Zn3GaInS6 exhibits a band gap of around 3.26 eV.

Another example is Ga0.8In1.2Se3, with a band gap of about 2.19 eV.

Bi3In5 is a metallic conductor, and has no band gap.

Consider CsInSe2, which has a band gap of around 2.81 eV.

The valence and conduction bands of Li3InP2 are separated by 1.99 eV.

In0.75Tl0.25 is a metal, with no band gap.

AgInO2 is a semiconductor whose band gap is about 1.92 eV.

The valence and conduction bands of In1.2Ga0.8HgSe4 are separated by approximately 1.79 eV.

Ga0.2In0.8P ($E_g$ = 1.54 eV) is a semiconductor.

CuInSnSe4 has a 0.71 eV band gap.